BaSF has a 2.7 eV bandgap.

BaHgGeSe₄ possesses a bandgap of 2.49 eV.

K₂BaP₂S₆ has a bandgap of 4.1 eV.

Li₂BaGeS₄ is characterized by a bandgap of 3.66 eV.

What is the bandgap of BaZr0.92Fe0.08O3? It is approximately 3.2 eV.

BaCo₂Al₉ is metallic, so its bandgap is 0 eV.

The bandgap of BaHg is 0 eV, as it is metallic.

E_g(Ba₃GeO) = 0.58 eV.

BaHf0.176Zr0.824S3 is known to have a bandgap of about 1.88 eV.

The valence and conduction bands of BaBrI are separated by 5.58 eV.